Table 2. Band gap of some solids
Material	$E_g$ (eV)
Zr5Pt3	0
ZrIr2	0